compound, source, value [1e-8 Ohm m]
"K (Im-3m, 303 K): Electrical resistivity of solid potassium at 303 K under a hydrostatic pressure of 2.94 GPa, just past a shallow minimum near 2.5 GPa, and down from 7.600e-8 Ohm m at zero pressure", measured, 1.192